Table 1. Band gap of some solids
Material	E_g (eV)
Cd₂NF	2.48
CdSb	0.45
KAgCdS₂	1.92
CdLa₂O₂Se₂	3.3
RbCdCO₃F	5.35
CdSnO₃	3.0